Ag2BaSiSe4 has a wider gap (1.83 eV) than SiSbTe3 (0.6 eV).

Si is a semiconductor with a gap of approximately 1.12 eV.

The conduction band of BaMg3SiN4 lies 4.0 eV above its valence band.